BaYSi₄N₇ is a wide-gap material. Its forbidden gap is about 4.9 eV. What is the forbidden gap of MgSiO₃? It is about 8.8 eV. Take the forbidden gap of Cu₆Si₆O₂₄H₁₂ to be 3.8 eV. SiO₂ has a forbidden gap of 9.0 eV.